[measured] CH2N6 (P21/c, 153 K): unit cell = 10.91 Å³ per atom